Sb2Te3 (R-3m): Mean force constant of the Sb atoms at low temperature with 40% of the Te replaced by Se (Sb2Te1.8Se1.2), uncertainty 5 N/m; pure Sb2Te3 has 72 N/m in the same study by measurement -> value 80 N/m
Sn (I41/amd, film, 20 nm, 110 K): Mean force constant of tin in the diamond structure (α-Sn) at 110 K, from the measured phonon density of states, ± 21 N/m; it is stiffer than β-Sn, for which the same film after transforming gives 60 ± 6 N/m and a bulk foil 69 ± 3 N/m by measurement -> value 148 N/m